KTiNbO5
Band gap: 3.6 eV

KSr4B3O9
Band gap: 3.91 eV

K2ZnTe2
Band gap: 3.0 eV

K4Hf3Se14
Band gap: 2.02 eV